For La2MnNiO6, the band gap is 1.4 eV. The accepted value for the band gap of Zn0.25Mn0.75Ga2Se4 is approximately 2.52 eV. PrMnO3 ($E_g$ = 1.0 eV) is a semiconductor. The band gap of MnO is 3.6 eV.